Table 2. Bandgap of some solids
Material	E_g (eV)
KBa2Ta3O10	3.5
Cu2BaSnS4	1.95
BaHf0.365Zr0.635S3	1.89
Ba2As2S5	2.02
BaZn2As2	0.23
BaCu2S2	2.3
BaHgSe2	1.56
Ba3SnSb2Se8	0.97
BaBi2Nb2O9	3.3
BaAu2S2	2.49